Another example is BiSbYO₄Cl, with a band gap of 2.35 eV.

Gd₂InSbO₇ is a semiconductor whose band gap is 2.9 eV.

Eg(Ag₃SbS₃) = 1.8 eV.

Take the band gap of Mg(SbO₃)₂ to be 4.05 eV.

LaSb is a metal, with no band gap.

Ag₃Sb has no band gap: it is a metal.